What is the gap of KCo₂As₂? It has none, as it is a metal.

The valence and conduction bands of Rb₃Ta₂AsS₁₁ are separated by around 2.21 eV.

RbEuAsS₃ is a semiconductor whose gap is around 2.0 eV.

CsEuAsS₃ is a semiconductor whose gap is 2.0 eV.

Cs₂SnAs₂Se₉ exhibits a gap of around 1.45 eV.

ThNiAsN is a metallic conductor, and has no gap.

What is the gap of Ga0.6In0.4As? It is around 0.9 eV.

How wide is the gap in CaAs₃? It's around 0.17 eV.

Take the gap of CsBaAsS₄ to be about 2.91 eV.

The valence and conduction bands of RhAsSb are separated by around 0.4 eV.